As3W2
Band gap: 0 eV

GaAs0.4P0.6
Band gap: 2.1 eV

In3As2P
Band gap: 0.7 eV

LaRh2As2
Band gap: 0 eV

AsSBr
Band gap: 2.5 eV

FeAs2
Band gap: 0.2 eV

MnAs3H4S6N
Band gap: 2.08 eV

K7TaAs4
Band gap: 1.8 eV

As2S3
Band gap: 2.5 eV

La3AsS5Br2
Band gap: 2.83 eV